| Compound | Eg (eV) |
|---|---|
| ScRh2 | 0 |
| RhSc | 0 |
| LaRh3Si2 | 0 |
| RhTa | 0 |
| LaRhO3 | 1.6 |
| CeRh3 | 0 |